Rubidium calcium fluoride's band gap is about 10.9 eV. The band gap of Ca(ZnSb)2 (0.26 eV) is narrower than that of CaLa2Ti3O10 (3.4 eV). Another example is Ba2Ca(BO2)6, with a band gap of about 6.97 eV.